Si6O3H6 is a semiconductor with an energy gap of 2.6 eV. Pb0.67La0.22TiO3 is known to have an energy gap of 3.26 eV. K0.8Ti1.73Li0.27O4 has a 3.79 eV energy gap. The accepted value for the energy gap of La5Cu6O4S7 is around 2.0 eV. $E_g$(ZnCd3O4) = 2.8 eV. For BaSrTa2(NO2)2, the energy gap is around 1.95 eV.